composition, source, effective paramagnetic moment [μB]
"EuCuBi (P63/mmc, along c, fitted from 50 to 300 K, from a Curie–Weiss fit, on a single crystal)", lab-measured, 7.8